Hf2CuGe4 (Cmcm) | experimental | unit cell a = 3.758 Å, b = 32.94 Å, c = 3.749 Å, 16.57 Å³ per atom
NaUF6 (R-3, 100 K) | experimental | unit cell a = 5.41 Å, c = 15.746 Å
LaNi12B6 (Cmc21) | experimental | unit cell a = 9.598 Å, b = 7.414 Å, c = 11.075 Å, 10.37 Å³ per atom
YbRu2Ge2 (I4/mmm, powder, tetragonal ThCr2Si2 type, 300 K) | experimental | unit cell a = 4.21 Å, c = 9.757 Å
KCoF3 (Pm-3m) | experimental | unit cell a = 4.069 Å
Cl (Cmce) | experimental | unit cell a = 6.29 Å, b = 4.5 Å, c = 8.21 Å, 29.05 Å³ per atom
La3Ni2O7 (Cmcm, powder, 295 K) | experimental | unit cell a = 20.516 Å, b = 5.451 Å, c = 5.399 Å
TmI3 (R-3, powder) | experimental | unit cell c = 20.78 Å